{"formula": "Pb3MgNb2O9 (Pm-3m)", "source": "measured", "elastic constant C12 [GPa]": 76}
{"formula": "Al2SiO4.58F1.42H0.58 (Pnma)", "source": "measured", "elastic constant C12 [GPa]": 83.4}
{"formula": "Ho2Ti2O7 (Fd-3m)", "source": "measured", "elastic constant C12 [GPa]": 116.1}
{"formula": "Nb (Im-3m, 298 K)", "source": "measured", "elastic constant C12 [GPa]": 132.9}